Experiment gives ZnO (P63mc, film, optical reflectance and transmittance) a band gap of 3.27 eV.
Experiment gives P2Pd3S8 (P-3m1) a band gap of 2.12 eV.
Experiments find that TiS2 (P-3m1, angle-resolved photoemission, 10 K) has a band gap of 0.58 eV.
Experiments find that Cs2SnPbI6 (Pnma, optical absorption onset) has a band gap of 1.35 eV.
Experiment gives Ag2S (P21/c, nanostructure, monoclinic acanthite (beta-Ag2S), UV-vis diffuse reflectance) a band gap of 0.96 eV.
Experiments find that CdI2 (P63mc, an indirect gap, at an unstated temperature, from the absorption edge) has a band gap of 3.47 eV.
Experiments find that Sr2Sb2Se3O2 (P21/c, powder, diffuse reflectance) has a band gap of 1.72 eV.
Experiments find that CuInSe1.5S0.5 (I-42d, optical transmission, 295 K) has a band gap of 1.1 eV.
Experiments find that Zn0.98Mn0.02S (F-43m, nanostructure, UV-visible absorption) has a band gap of 3.51 eV.
Experiments find that Si (P63/mmc, 4-layer polytype, optical transmission) has a band gap of 1.2 eV.
Experiments find that Bi2Te2Se (R-3m, kawazulite, rhombohedral tetradymite-type, infrared reflectance with Kramers-Kronig analysis, 295 K) has a band gap of 0.3 eV.
Experiment gives BaY2NiO5 (Immm, photoemission and inverse photoemission) a band gap of 2.3 eV.
Experiment gives Bi2Se3 (R-3m, rhombohedral tetradymite, luminescence, 10 K) a band gap of 0.22 eV.
Experiments find that BiSI (Pnma, film, orthorhombic paraelectric, transmittance and reflectance) has a band gap of 1.57 eV.
Experiment gives GaS (P63/mmc, film, hexagonal beta-GaS, 2H, spectroscopic ellipsometry, 300 K) a band gap of 2.5 eV.
Experiment gives NbO2 (I41/a, film, distorted rutile (tetragonal), spectroscopic ellipsometry and absorption spectroscopy, 300 K) a band gap of 0.76 eV.
Experiment gives Ni0.97Fe0.03O (Fm-3m, film, optical transmission) a band gap of 3.58 eV.
Experiment gives GaSeB0.01 (P63/mmc, optical absorption, 295 K) a band gap of 1.98 eV.
Experiments find that InN (P63mc, film, quoted fundamental gap of the end member (A transition), in the basal plane, 300 K) has a band gap of 0.68 eV.
Experiment gives Ba3SnSb2Se8 (Pnma, powder, orthorhombic Sr3GeSb2Se8-type, UV-vis diffuse reflectance, 298 K) a band gap of 0.97 eV.
Experiments find that DyNbO4 (C2/c, powder, monoclinic fergusonite, UV-vis diffuse reflectance) has a band gap of 4.93 eV.
Experiment gives GeS (Pnma, nanostructure, diffuse reflectance) a band gap of 1.57 eV.
Experiment gives Hg0.85Mn0.15Se (F-43m, infrared reflection spectrum, 300 K) a band gap of 0.41 eV.
Experiments find that CsAu (Pm-3m) has a band gap of 2.5 eV.